CsHgBr3 is a semiconductor. Its band gap is 3.0 eV. Hg4K is a metal ($E_g$ = 0 eV).